Measured properties

In the laboratory, ZnTe (F-43m) shows a shear modulus of 23.4 GPa.

According to lab measurements, Tl (P63/mmc) has a shear modulus of 5.3 GPa.

In the laboratory, NdPO4 (P21/c, polycrystal) shows a shear modulus of 61 GPa.

In the laboratory, Mg2Si0.44Sn0.55Bi0.01 (Fm-3m, 295 K) shows a shear modulus of 33.7 GPa.